Ba3LaNb3O12 is known to have a bandgap of 4.07 eV. For YBa2Cu3O6, the bandgap is 1.7 eV. BaPrCuS3 exhibits a bandgap of 2.1 eV. Another example is BaPd(SeO3)2, with a bandgap of approximately 2.15 eV. Ba3Y4O9 is known to have a bandgap of around 5.59 eV. BaGeOS2 is a wide-gap material. Its bandgap is around 4.43 eV.